Sr₂CeIrO₆
Bandgap: 0.3 eV

Si₆O₃H₆
Bandgap: 2.6 eV

dimagnesium silicate
Bandgap: 8.7 eV

lanthanum titanium trioxide
Bandgap: 0.2 eV

YbV₂BiO₈
Bandgap: 2.6 eV

Ag₂ZrF₂(SeO₃)₂
Bandgap: 3.12 eV

stannic iodate
Bandgap: 3.96 eV

strontium metaniobate (SrNb₂O₆)
Bandgap: 4.18 eV

TiO₂ (rutile)
Bandgap: 3.0 eV

strontium hafnate
Bandgap: 6.1 eV